Fe3C (Pnma, powder, 295 K): Most probable 57Fe hyperfine magnetic field (magnitude) at room temperature in cementite with 5% of its C replaced by B (nominal Fe3C0.95B0.05), unchanged from 205-207 kOe without boron | lab-measured | value 206 kOe
SrFeO3 (Pm-3m, powder, 5 K): 57Fe magnetic hyperfine field at 5 K on the single Fe4+ site of Mn-free SrFeO3, the reference for Mn substitution (at 50% Mn it splits into 480 and 279 kOe) | lab-measured | value 327 kOe
Ga2FeS4 (P-3m1, powder, 4.2 K): Magnitude of the magnetic hyperfine field at the 57Fe nuclei of FeGa2S4 at 4.2 K, a sign of frozen local moments on Fe2+ (it would be zero without them); it is a field, not the moment itself | lab-measured | value 130 kOe